LaInPt is metallic, so its band gap is 0 eV. Lanthanum trifluoride's band gap is 9.7 eV. Krypton (Kr) has a band gap of 11.61 eV. The conduction band of KBa2Ta3O10 lies approximately 3.5 eV above its valence band. The conduction band of Cs1.96K0.04AgBiBr6 lies 1.75 eV above its valence band. Consider K2Ce(PO4)2, which has a band gap of 2.46 eV. The accepted value for the band gap of KTaO3 (perovskite) is 3.57 eV. What is the band gap of K10Zn4Ge4S17? It is 3.34 eV. K2Na2Sn3S8 is known to have a band gap of 2.38 eV. Potassium iron disulfide (KFeS2)'s band gap is 0.35 eV.